NbN (Fm-3m) was studied experimentally, and its unit cell equals a = 4.391 Å. As measured, CaMnGe (P4/nmm, powder, 300 K) is found to have a unit cell of a = 4.242 Å. As measured, Ca10AgP7O28 (R3c, 293 K) is found to have a unit cell of a = 10.437 Å, c = 37.338 Å, 12.76 Å³ per atom. As measured, Ni (Fm-3m) is found to have a unit cell of a = 3.524 Å, 10.94 Å³ per atom. As measured, C26H38O2 (P-1, powder, 290 K) is found to have a unit cell of a = 7.677 Å, b = 11.682 Å, c = 6.926 Å. Ag2CoInF7 (Imma, powder) was studied experimentally, and its unit cell equals a = 7.544 Å, b = 10.72 Å, c = 7.851 Å. CaGeO3 (P-1) was studied experimentally, and its unit cell equals 14.31 Å³ per atom. As measured, La2GeI2 (R-3m) is found to have a unit cell of a = 4.465 Å, c = 32.591 Å, 37.51 Å³ per atom. As measured, CdTe0.032S0.968 (F-43m) is found to have a unit cell of a = 5.826 Å. As measured, EuCo1.9Ni0.1P2 (I4/mmm) is found to have a unit cell of a = 3.773 Å, c = 11.29 Å. PH3O4 (P21/c, 295 K) was studied experimentally, and its unit cell equals 10.04 Å³ per atom. Sr2CdP2 (Cmc21, 200 K) was studied experimentally, and its unit cell equals c = 7.469 Å.